The conduction band of K₂SrTa₂O₇ lies approximately 3.8 eV above its valence band.

The valence and conduction bands of Sr₄V₂(Se₂O₇)₃ are separated by 2.66 eV.